Values from experiment

In4Se3 (Pnnm, powder): Sulfur content x in In4Se3-xSx (S atoms per formula unit, replacing Se) above which samples were heterogeneous rather than single-phase, in a survey of 0 < x < 3 by measurement -> value 1 S atoms per formula unit